Forbidden gap
- La3In: 0 eV
- La2NiO4: 4.0 eV
- LiLaMgWO6: 3.7 eV
- La3GaS5O: 2.3 eV
- La3Se4Cl: 1.75 eV
- LaCuGa3: 0 eV